Zn0.11Cd0.89Se is known to have an energy gap of 1.82 eV. CuIn0.88Ga0.12Se2 is characterized by an energy gap of about 1.02 eV. It takes 1.98 eV to lift an electron across the energy gap of Ga2Se3 (sphalerite). CuGaSe0.75Te1.25 is characterized by an energy gap of 1.44 eV.